PbBi2Nb2O9
Forbidden gap: 2.88 eV

Bi5O7I
Forbidden gap: 2.59 eV

Bi2Ti4O11
Forbidden gap: 3.24 eV

BiNiO3
Forbidden gap: 1.1 eV

Cs3Sb1.86Bi0.14Cl9
Forbidden gap: 2.88 eV

LaOBiS2
Forbidden gap: 1.0 eV

GdV2BiO8
Forbidden gap: 2.6 eV

Bi4O7
Forbidden gap: 1.82 eV

Bi2Te2S
Forbidden gap: 0.22 eV

Tl3Bi3(PS4)4
Forbidden gap: 1.88 eV